Energy gap
- AgSb0.3Bi2.7S5: 0.6 eV
- Sr2Sb2S3O2: 2.44 eV
- Sr2GaO3CuS: 2.43 eV
- Tl2Sn2S5: 1.17 eV
- Na2In2GeS6: 3.17 eV
- Cd4SiS6: 2.75 eV
- rhenium selenide sulfide: 1.39 eV
- Li2PbGeS4: 2.41 eV
- LiCu3TiS4: 2.23 eV
- Ag7PbP3S12: 2.09 eV